Experiments find that FeWO4 (P2/c) has a unit cell of 11.1 Å³ per atom.
Experiments find that YGeAu (P63mc) has a unit cell of a = 4.41 Å, c = 7.31 Å, 20.5 Å³ per atom.
Experiment gives RbBi2SeO3F5 (P-1, 293 K) a unit cell of 15.8 Å³ per atom.
Experiment gives C11H7 (P-1, 90 K) a unit cell of 9.2 Å³ per atom.
Experiments find that Sr2TiMnO6 (Pm-3m) has a unit cell of a = 3.86 Å.
Experiment gives Ti1.5V1.5AlC2 (P63/mmc) a unit cell of a = 3 Å, c = 18.15 Å.
Experiments find that Mg(AlH4)2 (P-3m1, powder) has a unit cell of a = 5.2 Å, c = 5.86 Å.
Experiment gives C4HCl2KO4 (P1, 295 K) a unit cell of 14.6 Å³ per atom.